Consider NaCl, which has a band gap of about 8.7 eV.

The valence and conduction bands of Na2CuSbS3 are separated by 1.8 eV.

NaSbTe2 (Eg = 0.47 eV) is a narrow-gap material.

Take the band gap of Na2Ca2(CO3)3 to be about 6.05 eV.